The accepted value for the bandgap of Bi2O2NCN is 1.8 eV.

CuSCN is a wide-gap material. Its bandgap is around 3.5 eV.

Consider CsTaN2, which has a bandgap of about 2.2 eV.

The valence and conduction bands of Si3N4 are separated by approximately 5.05 eV.

The bandgap of TiN is 0 eV, as it is metallic.

Ba2N is a metal (E_g = 0 eV).